Bandgap
- Sr2Ni0.8Zn0.2TeO6: 3.76 eV
- GdV₂BiO₈: 2.6 eV
- Pr0.5Sr0.5MnO3: 0.3 eV
- Li₂PdO₃: 2.29 eV